## V2O5 (Pmmn, at 951 K, by drop calorimetry, on a powder)
Experimental results
heat of fusion: 65.7 kJ/mol

## CaMoO4 (I41/a, give or take 1, at 1750 K)
Experimental results
heat of fusion: 100 kJ/mol

## FeAs (Pnma, at 1325 K, by drop calorimetry, on a powder)
Experimental results
heat of fusion: 51.42 kJ/mol

## AgCl (Fm-3m, at 730 K, by copper-block calorimetry, on a powder)
Experimental results
heat of fusion: 12.3 kJ/mol

## Ni (Fm-3m)
Experimental results
heat of fusion: 17.6 kJ/mol